{"formula": "MnNiSb (F-43m, polycrystal, 4 K): Cu fraction x in Ni(1-x)Cu(x)MnSb up to which the moment per formula unit, at 4 K and 10 kOe, stays almost unchanged from that of NiMnSb; it falls at higher x", "source": "experimental", "value [Cu atoms per formula unit]": 0.7}
{"formula": "MnV2O4 (Fd-3m, polycrystal): Cu content x in Mn1-xCuxV2O4 (Cu replacing Mn; series studied from x = 0 to 0.1) at which the low-temperature structural transition of MnV2O4 is no longer observed; the lattice shrinks and the magnetic transition temperature falls as x rises", "source": "experimental", "value [Cu atoms per formula unit]": 0.1}